Experimental results

BaZrS3 (Pnma, powder) | measured | band gap 1.94 eV